The band gap of Ba₂TeO is around 2.93 eV.

The band gap is 2.0 eV in MnZnTe₂, against 1.66 eV in GaTe.

For AgInTe₂, the band gap is 0.96 eV.

Sc₆OsTe₂ is metallic, so its band gap is 0 eV.

The band gap in BeTe amounts to 2.8 eV.